Band gap
- Zn₂NCl: 3.21 eV
- Cs₂PtCl₆: 2.16 eV